Table 4. Band gap of some solids
Material	$E_g$ (eV)
BaTaO2N	1.8
CuNb3O8	1.3
Cu2OSeO3	2.5
Mn2V2O7	1.75
Li2Co(WO4)2	2.96
Ga2O3 (β)	4.85
La2MnNiO6	1.4
LaNiPO	0
Bi2O3 (α)	2.85
LiVCuO4	2.15